Experimental results

compound	unit cell (lab-measured)
NH14ZnC6O3Cl (P-1, 150 K)	8.90 Å³ per atom
H5C6SeCl3 (P-1, 203 K)	13.81 Å³ per atom
BaH2I2O7 (P-1)	14.71 Å³ per atom
PbHf0.3Ti0.7Fe0.006O3 (P4mm)	a = 3.969 Å, c = 4.103 Å
Ag3SbS3 (R3c)	a = 11.046 Å, c = 8.721 Å, 21.94 Å³ per atom
IrGe4 (P3121, 300 K)	a = 6.209 Å, c = 7.779 Å
Sr2NiWO6 (I4/m, powder, 1.5 K)	a = 5.541 Å, c = 7.926 Å
C4SBr4 (Pca21, 200 K)	a = 12.652 Å, b = 4.037 Å, c = 16.346 Å, 23.19 Å³ per atom
Nb3Pt (Pm-3n)	a = 5.15 Å
CaB6H8O14 (P21/c)	9.22 Å³ per atom
LaCuSeO (P4/nmm)	a = 4.067 Å, c = 8.797 Å, 18.19 Å³ per atom
CaAlSiO4F (C2/c)	10.76 Å³ per atom
NaCu2O2 (Pnma, orthorhombic, Pnma setting, 300 K)	a = 6.209 Å, b = 2.934 Å, c = 13.055 Å
Ca4PtO6 (R-3c, 296 K)	a = 9.332 Å, c = 11.264 Å, 12.87 Å³ per atom
CuRh2Se3.72Te0.28 (Fd-3m, cubic spinel, 300 K)	a = 10.309 Å
RbLi2Ga2B3O9 (P2/c, 296 K)	11.69 Å³ per atom